The band gap of niobium(V) bromide is 2.0 eV.

CsSnBrCl2 is a semiconductor with a band gap of about 2.42 eV.

Pb3.0SBr1.2I2.8 has a wider band gap (2.26 eV) than rubidium hexabromotellurate(IV) (Rb2TeBr6) (2.19 eV).